Rb2Au2I6 is characterized by a band gap of 1.11 eV. Sc(IO3)3 is a wide-gap material with a band gap of 4.52 eV.